Laboratory data

## InTeI (P21/c)
Experimental results
unit cell: 39.0 Å³ per atom

## ZrSiS (P4/nmm, tetragonal PbFCl type, 293 K)
Experimental results
unit cell: a = 3.54 Å, c = 8.06 Å

## Cd0.9Mn0.1Se (P63mc, 295 K)
Experimental results
unit cell: a = 4.28 Å, c = 6.98 Å

## Yb2Ni12P7 (P-6)
Experimental results
unit cell: a = 9.05 Å, c = 3.66 Å, 12.4 Å³ per atom

## Ta2SnO7 (C2/c)
Experimental results
unit cell: 11.6 Å³ per atom

## Ag0.65Bi0.45I2 (R-3m, powder, CdCl2-type rhombohedral, hexagonal setting, 300 K)
Experimental results
unit cell: a = 4.36 Å, c = 20.88 Å

## NdPS4 (I41/acd)
Experimental results
unit cell: a = 10.84 Å, c = 19.26 Å, 23.6 Å³ per atom

## Hf3Pd4P3 (Pnma)
Experimental results
unit cell: b = 3.79 Å

## AlTaO4 (P42/mnm)
Experimental results
unit cell: c = 2.98 Å

## Ba5Li2W3O15 (P63mc)
Experimental results
unit cell: a = 5.76 Å, c = 23.74 Å, 13.6 Å³ per atom

## Mn3Al2(SiO4)3 (Ia-3d, powder, 291.9 K)
Experimental results
unit cell: a = 11.62 Å

## C14H24Br3CoN4 (P-1, 100 K)
Experimental results
unit cell: 9.8 Å³ per atom

## CsUClO3 (P21/m, 296 K)
Experimental results
unit cell: 22.6 Å³ per atom

## La2H4Se (R-3m, powder, 310 K)
Experimental results
unit cell: a = 4.05 Å, c = 22.61 Å

## Zr0.25Ti0.75Al3 (I4/mmm)
Experimental results
unit cell: a = 3.94 Å, c = 16.84 Å

## CsTbP4O12 (P21)
Experimental results
unit cell: 15.2 Å³ per atom

## Cs3Bi2Br9 (P-3m1, powder)
Experimental results
unit cell: a = 7.98 Å, c = 9.87 Å

## RbGa3Se2O6F6 (P63mc, 293 K)
Experimental results
unit cell: a = 7.17 Å, c = 11.71 Å, 14.5 Å³ per atom

## AgHgAs0.92Sb0.08S3 (Cc)
Experimental results
unit cell: a = 6.67 Å, b = 11.33 Å, c = 7.76 Å

## VSb2O5 (C2/c)
Experimental results
unit cell: 14.8 Å³ per atom

## H9Pb2C4Br2NO2 (P-1, 133 K)
Experimental results
unit cell: 13.1 Å³ per atom

## YbSiPd2 (Pnma, 298 K)
Experimental results
unit cell: a = 7.18 Å, b = 6.93 Å, c = 5.44 Å, 16.9 Å³ per atom

## ErRh4B4 (I41/acd)
Experimental results
unit cell: a = 7.43 Å, c = 14.82 Å

## Co2N (Pnnm, powder)
Experimental results
unit cell: b = 4.33 Å

## MnNi2Sb (Fm-3m)
Experimental results
unit cell: a = 6 Å, 13.5 Å³ per atom

## FeCO3 (R-3c)
Experimental results
unit cell: a = 4.69 Å, c = 15.37 Å, 9.8 Å³ per atom

## Al1.998Fe0.002SiO5 (Pnma)
Experimental results
unit cell: a = 7.66 Å

## ZrSiO4 (I41/amd)
Experimental results
unit cell: a = 6.61 Å, c = 5.98 Å, 10.9 Å³ per atom

## Ti0.9844Ga0.0156O2 (I41/amd, nanostructure)
Experimental results
unit cell: a = 3.79 Å, c = 9.48 Å

## C4H6O2S2 (P-1, 153 K)
Experimental results
unit cell: a = 5.29 Å, b = 5.78 Å, c = 10.62 Å

## Yb3BrO4 (Cmcm, powder)
Experimental results
unit cell: a = 4.01 Å

## Rb3Mo12PO40 (Pn-3m, 293 K)
Experimental results
unit cell: a = 11.68 Å, 14.2 Å³ per atom